Another example is strontium pyrotantalate, with an energy gap of approximately 4.6 eV. La2CoIrO6 has a 0.26 eV energy gap. Ytterbium manganite exhibits an energy gap of about 1.35 eV. Consider K2La2Ti3O10, which has an energy gap of 3.6 eV.